The forbidden gap is 0 eV for USb₂, 1.0 eV for Li₃Sb (hexagonal), 1.43 eV for Ba₂AsSbSe₅ and 2.65 eV for Mn(SbO₂)₂.